What is the gap of VB₂? It has none, as it is a metal. Cr₃B₂ has a gap of 0 eV. It is a metal. CsGeB₃O₇ is an insulator with a gap of 5.76 eV. YNi₂B₂C is a metallic conductor, and has no gap.